Some typical values of the bandgap are 0 eV for PdGa5, 0.93 eV for SrGa2Te4, 1.42 eV for GaAs and 0 eV for UIrGa.